SiC (P63mc, 4-layer polytype, film): relative lattice mismatch (contraction positive) of a 4H-SiC epilayer with 1.7e19 N atoms per cm3 against its p-type 4H-SiC substrate | lab-measured | value 6.3 x 10^-5
SiC (P63mc, 4-layer polytype, film): relative lattice mismatch (contraction positive) of a 4H-SiC epilayer with 2.2e19 N atoms per cm3 against its p-type 4H-SiC substrate | lab-measured | value 8.8 x 10^-5